Table 7. Band gap of some solids
Material	E_g (eV)
Bi(SbTe2)3	0.17
Mo6Te8	0